Band gap
- B4Rh4Th: 0 eV
- La(CoB)2: 0 eV